Y₂SiO₅ exhibits a band gap of around 6.69 eV.

BaTi₂O₅ is a wide-gap material whose band gap is 3.4 eV.

The conduction band of GaCuO₂ (Pna21) lies 1.47 eV above its valence band.

KLaTiO₄ ($E_g$ = 4.09 eV) is a wide-gap material.

LaCuOTe is characterized by a band gap of 2.31 eV.

InSbMoO₆ is characterized by a band gap of approximately 2.9 eV.